NiNb3S6 has no forbidden gap: it is a metal.

SbNbO4 possesses a forbidden gap of around 3.1 eV.

The forbidden gap of Nb2PdS5 is 0 eV, as it is metallic.

What is the forbidden gap of Nb2AlC? It has none, as it is a metal.